The bandgap in Cu2ZnSnS0.92Se3.08 amounts to about 1.19 eV. The bandgap in NaSnAsS4 amounts to 2.17 eV. E_g(manganese phosphorus trisulfide (MnPS3)) = 3.0 eV. EuErCuS3's bandgap is approximately 1.93 eV. How wide is the bandgap in barium titanium trisulfide? It's 0.3 eV. The accepted value for the bandgap of In8S2.82Te12.18 is 1.12 eV.